The forbidden gap is 1.28 eV for ZnCr2Se4 and 0 eV for CrFeAs.